Experimental results

formula	unit cell (experimental)
EuAl2Ge2 (P-3m1, trigonal CaAl2Si2-type, 4 K)	a = 4.19 Å, c = 7.27 Å
C5H11N2O4 (P1, 293 K)	8.71 Å³ per atom
LaP2 (Cc)	a = 12.505 Å, b = 13.942 Å, c = 8.883 Å
Ti2O3 (Pnma, powder)	a = 7.825 Å, b = 2.851 Å, c = 8.097 Å
CsUTe6 (Pnma, 113 K)	a = 30.801 Å, b = 8.143 Å, c = 9.174 Å
FeGa2.814Al0.186 (P42/mnm)	a = 6.265 Å, c = 6.555 Å
EuIr2 (Fd-3m)	a = 7.565 Å
SrSi7P10 (P1)	a = 6.152 Å, b = 8.042 Å, c = 8.137 Å
Os3C12I2O12 (P21/c)	18.95 Å³ per atom
Ca4Sb2O (I4/mmm)	a = 4.677 Å
SiGe4 (Fd-3m)	a = 5.6 Å
TlFeS2 (C2/m)	a = 11.636 Å, b = 5.304 Å, c = 6.799 Å